{"formula": "SrPb5Se6 (Fm-3m): temperature coefficient of the band gap, dEg/dT", "source": "experimental", "value [meV/K]": 0.0902}